Cu0.88Ga0.815Ge0.17S2
Band-gap energy: 2.15 eV

copper gallium selenide (CuGaSe2)
Band-gap energy: 1.68 eV